formula	value (lab-measured) [Ga fraction x of the Sb sites]
CuSbS2 (Pnma, polycrystal): Highest nominal Ga content x in CuSb1-xGaxS2 at which X-ray diffraction showed only the chalcostibite (Pnma) phase, in mechanically alloyed samples sintered at 400 degC. It is a lower bound on the range, not an equilibrium solubility limit: the next composition tried, x = 0.9, had the chalcopyrite structure	0.2